Cs2Sn2S6 has a 2.44 eV band gap. Cs2Nb4O11 is known to have a band gap of 3.7 eV. C8Cs is a metallic conductor, and has no band gap. What is the band gap of CsVO3? It is 3.1 eV. CsLi0.2W1.8O6 is characterized by a band gap of 3.5 eV. Cs2FeAgCl6 exhibits a band gap of about 1.55 eV. Take the band gap of CsGaSnS4 to be around 3.02 eV. For CsHf0.5W1.5O6, the band gap is approximately 3.5 eV. CsHfCuSe3 is a semiconductor. Its band gap is about 1.2 eV. It takes around 1.6 eV to lift an electron across the band gap of Cs3Sb.